Table 4. Band gap of some solids
Material	Eg (eV)
ThPS	0
Hg₃S₂Cl₂	2.56